Values from experiment

compound & method & work function [eV] \\
\hline
SnTe (R3m, surface, (111) face, rhombohedral ferroelectric) & experiment & 4.65 \\
Au (Fm-3m, surface) & experiment & 5.2 \\
Cu (Fm-3m, surface, (111) face, fcc) & experiment & 4.94 \\
MnTe (P63mc, film) & experiment & 4.2 \\
CsSnBr3 (Pm-3m, film) & experiment & 4.88 \\
Zn (P63/mmc, (0001) face) & experiment & 4.4 \\
Al (Fm-3m, surface, (111) face, fcc) & experiment & 4.24 \\
Pt (Fm-3m, surface, (110) face, fcc) & experiment & 5.35 \\
Cs3Sb (Fm-3m, film) & experiment & 1.5 \\
NiO (Fm-3m, film) & experiment & 5.4 \\
Ir (Fm-3m, surface, (111) face) & experiment & 5.79 \\
CuCSN (R3m, 3-layer polytype, film) & experiment & 4.98 \\